holmium oxide
Band gap: 5.3 eV

HoNiSb
Band gap: 0.15 eV